CeMg has a forbidden gap of 0 eV. It is a metal. LaMgNi4 has no forbidden gap: it is a metal. MgTi(NiSb)2 is a narrow-gap material with a forbidden gap of 0.22 eV. How wide is the forbidden gap in dimagnesium germanide (Mg2Ge)? It's approximately 0.54 eV.